Ti (P63/mmc): Approximate equilibrium solubility limit of Sc in hcp (alpha) Ti at 700 °C, in weight percent Sc (2 wt% is about 2.1 at%) by measurement -> value 2 wt% Sc